Table 1. Band-gap energy of some solids
Material	$E_g$ (eV)
GeS0.39Se0.61	1.33
Li0.2Zn0.8Ge1.2Ga0.8N3	3.16
LiGe2N3	4.16
Li2GeO3	6.0